RuPAs exhibits a gap of approximately 0.8 eV. LaOMnAs is characterized by a gap of around 1.07 eV. As2O3 is characterized by a gap of about 4.0 eV. For As, $E_g$ = 0.3 eV. As0.7P0.3 has a gap of approximately 0.28 eV. For CrAsRh, the gap is zero.